BaRh2P2 is metallic, so its band gap is 0 eV. The valence and conduction bands of CsBaAsS4 are separated by about 2.91 eV. The band gap of BaHgSe2 (1.56 eV) is narrower than that of BaCdGeSe4 (1.77 eV). BaSn3 has no band gap: it is a metal. It takes about 3.71 eV to lift an electron across the band gap of BaBiClO2.